$E_g$(MgCu₂O₃) = 1.0 eV. The band gap of SnCu₅ is 0 eV, as it is metallic. The conduction band of Cu₂PbGeS₄ lies approximately 1.55 eV above its valence band. $E_g$(CuInGeSe₄) = 1.26 eV. The accepted value for the band gap of Cu₃YSe₃ is 0.88 eV. The band gap in CZGSe (Cu₂ZnGeSe₄) amounts to 1.63 eV.